Another example is Cs4Cd(BiCl6)2, with a band gap of 3.2 eV.

The band gap in Zn5CdSe6 amounts to 2.43 eV.

The band gap is 3.48 eV in Cd(SbO3)2, against 2.6 eV in CdLa2S4.

CdGaInS4's band gap is 2.58 eV.

The band gap of Li4CdSn2S7 is approximately 2.59 eV.

Consider Cd4SiS6, which has a band gap of approximately 2.75 eV.

The band gap in Ba2Cd2Cu2S5 amounts to around 2.21 eV.

CdEr2S4 has a band gap of about 1.8 eV.

CdI2 is a wide-gap material whose band gap is 3.5 eV.